CsAgCdS₂ is known to have a bandgap of 2.42 eV.

CdP₂ is characterized by a bandgap of about 2.02 eV.